LuLF (LiLuF4) is an insulator with a band gap of around 11.0 eV.

LuRh4B4 is a metal (Eg = 0 eV).